Values from experiment

Lu5Ir2 (C2/c) | experimental | unit cell a = 15.062 Å, b = 6.279 Å, c = 7.073 Å
EuCo1.2Ni0.8P2 (I4/mmm) | experimental | unit cell a = 3.908 Å, c = 9.707 Å
Sr2YReO6 (P21/c, powder, 4 K) | experimental | unit cell a = 5.778 Å, b = 5.819 Å
NiH4I2O8 (Pbca) | experimental | unit cell a = 6.583 Å, b = 9.15 Å, c = 12.209 Å, 12.26 Å³ per atom
Ag13OsO6 (Fm-3c) | experimental | unit cell a = 13.171 Å, 14.28 Å³ per atom
TaN (P-6m2) | experimental | unit cell a = 2.94 Å, c = 2.89 Å
Fe0.15Bi2Se3 (R-3m, doped, rhombohedral tetradymite, hexagonal setting, 300 K) | experimental | unit cell a = 4.143 Å, c = 28.636 Å
Cs2AgSbCl6 (Fm-3m, powder) | experimental | unit cell a = 10.713 Å
LiC6N4 (P2/c, 100 K) | experimental | unit cell 15.19 Å³ per atom
ZnH6C2O6 (P21/c, 213 K) | experimental | unit cell 9.51 Å³ per atom
LiNiPO4 (Pnma) | experimental | unit cell a = 10.032 Å, b = 5.854 Å, c = 4.677 Å, 9.81 Å³ per atom
RbYbO2 (R-3m) | experimental | unit cell a = 3.41 Å, c = 19.24 Å
Fe2GeO4 (Fd-3m) | experimental | unit cell a = 8.413 Å
LaIn4Ni (Cmcm) | experimental | unit cell a = 4.482 Å, b = 16.895 Å, c = 7.221 Å, 22.78 Å³ per atom
C13H14CdClN5O2 (Cc, 273 K) | experimental | unit cell 10.70 Å³ per atom
BP (F-43m, zinc blende, 300 K) | experimental | unit cell a = 4.54 Å
RbSmMo2O8 (Pbcn, 300 K) | experimental | unit cell a = 5.098 Å, b = 18.974 Å, c = 8.045 Å, 16.21 Å³ per atom
YSeBO2 (Cmc21) | experimental | unit cell a = 5.662 Å, b = 16.586 Å
La11Ni4In9 (Cmmm, polycrystal) | experimental | unit cell a = 15.017 Å
C8H6Br2CdN4 (Cmcm, 223 K) | experimental | unit cell a = 11.755 Å, b = 11.962 Å, c = 7.869 Å, 13.17 Å³ per atom
Sr4Br6O (P63mc, 173 K) | experimental | unit cell c = 7.504 Å
Pb8Ba(Si2O7)3 (R-3c, powder) | experimental | unit cell a = 10.166 Å, c = 38.91 Å
Ag5GeO4 (P21/c) | experimental | unit cell 14.56 Å³ per atom
CrN (Fm-3m, cubic rock salt, 300 K) | experimental | unit cell a = 4.15 Å
UMn2Al20 (Fd-3m, powder, cubic CeCr2Al20 type, 100 K) | experimental | unit cell a = 14.319 Å
Ca14MnBi11 (I41/acd) | experimental | unit cell a = 17.002 Å, c = 22.422 Å, 31.16 Å³ per atom
KMnF3 (Pm-3m, powder, 235 K) | experimental | unit cell a = 4.185 Å
Ni50Ti5Hf45 (Cmcm, 295 K) | experimental | unit cell a = 3.192 Å, b = 9.736 Å, c = 4.095 Å
Na3GaP2O8 (P-1, 293 K) | experimental | unit cell 12.20 Å³ per atom
Al2Cu2Bi2S3Cl8 (R-3c, 6-layer polytype) | experimental | unit cell a = 6.58 Å, c = 67.943 Å
NbZn3 (Pm-3m) | experimental | unit cell a = 3.934 Å, 15.22 Å³ per atom
C7H6N4O4 (P-1, 295 K) | experimental | unit cell 10.30 Å³ per atom